Some typical values of the gap are 1.64 eV for ZnCd4Te5, 2.2 eV for AgCdAsS3, 2.51 eV for K6CdTe4, 1.53 eV for Cd0.99Be0.01Te, 1.3 eV for cadmium chromium selenide and 2.62 eV for Na6Cd7S10.